| Material | Forbidden gap (eV) |
|---|---|
| TiOBr | 1.65 |
| Zn0.51Ga0.49N0.49O0.51 | 2.65 |